Ba2SrSc2Cu2S2O5
Gap: 3.12 eV

Rb2Ba(MoO4)2
Gap: 4.4 eV